PuFe2 (Fd-3m, for Fe) by measurement -> ordered moment 1.73 μB
Fe3Ga4 (C2/m, base-centered monoclinic, for Fe) by measurement -> ordered moment 1.5 μB
Ba3MnSb2O9 (C2/c, powder, for Mn, 2.3 K) by measurement -> ordered moment 4.08 μB
UGa3 (Pm-3m, for U) by measurement -> ordered moment 0.7 μB
Sr2YbRuO6 (P21/c, at 2 K, by neutron diffraction, on a powder, for Ru) by measurement -> ordered moment 2.1 μB
FeP (Pnma, MnP-type orthorhombic, helimagnetic, for Fe) by measurement -> ordered moment 0.37 μB
Co0.5Pd0.5 (Fm-3m, film, for Pd) by measurement -> ordered moment 0.4 μB
FePd3 (Fm-3m, for Pd) by measurement -> ordered moment 0.345 μB
Tl2Mn2O7 (Fd-3m, for Mn) by measurement -> ordered moment 2.91 μB
La2Mn2Se2O3 (I4/mmm, powder, for Mn, 12 K) by measurement -> ordered moment 4.223 μB
Sr2Cr3(AsO)2 (I4/mmm, powder, for Cr, 4 K) by measurement -> ordered moment 3.1 μB
CePt3Si (P4mm, tetragonal, non-centrosymmetric, for Ce) by measurement -> ordered moment 0.16 μB